| composition | value [mol% GeO2], experimental |
|---|---|
| GeO2 (P42/mnm): Equilibrium solubility limit of GeO2 in rutile SnO2 (the Sn-rich end of Ge(1-x)Sn(x)O2, x about 0.96) at 1250 degC and ambient pressure | 4 |